The band gap of BaPb₃ is 0 eV, as it is metallic.

What is the band gap of YPd₂Pb? It has none, as it is a metal.